CaCl2 is an insulator. Its band gap is approximately 10.5 eV.

It takes 8.0 eV to lift an electron across the band gap of KClO3.

Consider PbBiO2Cl, which has a band gap of 2.55 eV.

Consider CuTeCl, which has a band gap of 1.4 eV.

The conduction band of CrCl3 lies 3.0 eV above its valence band.

For Ba2B5O9Cl, the band gap is 6.56 eV.